- Nb (Im-3m, 2313 K): Approximate equilibrium solubility limit of Pt in bcc Nb at 2040 °C (the most Pt that the solid solution holds before a second phase forms): value (lab-measured) 12 at.% Pt